Measured properties

Task: give the experimental result for CdO (Fm-3m, film, optical absorption, 295 K).
Answer: smallest direct gap 2.16 eV